K2ZnS2 has a band gap of approximately 3.9 eV. PdSSe's band gap is 0.65 eV. LaRu4As12 is a metallic conductor, and has no band gap. The accepted value for the band gap of ruthenium disulfide is about 1.3 eV. Ru2Th has a band gap of 0 eV. It is a metal. With a band gap of about 1.3 eV, Mo4Ru2Se8 is a semiconductor. B4Ru4Sc is a metallic conductor, and has no band gap. EuRu4Sb12 has a band gap of 0 eV. It is a metal. YB2Ru3 is metallic, so its band gap is 0 eV. CeRu3Si2 is a metallic conductor, and has no band gap.